Reported measurements

Experiment gives KCl (Fm-3m, 4.2 K) a bulk modulus of 19.7 GPa.
Experiment gives Cs4PbBr6 (R-3c) a bulk modulus of 10.5 GPa.
Experiments find that SmNiO3 (Pnma, powder) has a bulk modulus of 167 GPa.
Experiments find that RbCaF3 (Pm-3m, powder, 295 K) has a bulk modulus of 50 GPa.
Experiments find that LiBH4 (Pnma) has a bulk modulus of 14.5 GPa.
Experiment gives CeB6 (Pm-3m) a bulk modulus of 191 GPa.
Experiments find that Fe3S (I-4, powder, tetragonal, 300 K) has a bulk modulus of 126 GPa.
Experiment gives Ar (Fm-3m) a bulk modulus of 2.67 GPa.
Experiment gives CeRhIn5 (P4/mmm, tetragonal HoCoGa5 type, 300 K) a bulk modulus of 82.5 GPa.
Experiments find that HfIr3 (Pm-3m, powder) has a bulk modulus of 279 GPa.
Experiments find that CeIn3 (Pm-3m, cubic) has a bulk modulus of 67 GPa.
Experiment gives Cd(CN)2 (Pn-3m, powder, cubic phase I, cyanide orientationally disordered, 300 K) a bulk modulus of 13.6 GPa.
Experiments find that Ir (Fm-3m, powder, fcc, 300 K) has a bulk modulus of 383 GPa.
Experiments find that GaSb (F-43m, 298 K) has a bulk modulus of 56.35 GPa.
Experiments find that NbP (I41md) has a bulk modulus of 207 GPa.
Experiments find that GdAlO3 (Pnma, orthorhombic perovskite) has a bulk modulus of 191 GPa.
Experiment gives Au0.25Pd0.75Te2 (P-3m1) a bulk modulus of 63 GPa.
Experiment gives TiO2 (P21/c, powder) a bulk modulus of 290 GPa.
Experiments find that Ir4B5 (Pnma, powder) has a bulk modulus of 249 GPa.
Experiments find that Sb2Te3 (R-3m, powder, alpha, rhombohedral) has a bulk modulus of 36.1 GPa.
Experiments find that CeInCu2 (Fm-3m, powder, 295 K) has a bulk modulus of 97 GPa.
Experiments find that Ti6AlSiC4 (P63/mmc, 300 K) has a bulk modulus of 166 GPa.
Experiments find that La2AlNi9 (P6/mmm, 0 K) has a bulk modulus of 131.2 GPa.
Experiments find that Pd (Fm-3m) has a bulk modulus of 181 GPa.